The conduction band of Lu0.5Ho0.5VO4 lies about 3.68 eV above its valence band. $E_g$(C4H10N2O4) = 5.1 eV.